Table 6. Gap of some solids
Material	Eg (eV)
Cd2Re2O7	0
PRhTa	0
rhodium triiodide (RhI3)	1.2
LaRh2	0